The accepted value for the band gap of NaSn0.5Fe0.5S2 is around 1.5 eV. The valence and conduction bands of SrHgSnS₄ are separated by 2.72 eV. MgSnN₂'s band gap is approximately 2.3 eV. Take the band gap of SnSe0.7Te0.3 to be around 0.64 eV.